CaGe3 has a band gap of 0 eV. It is a metal. Another example is Ca0.999Eu0.001MgSi2O6, with a band gap of approximately 7.9 eV.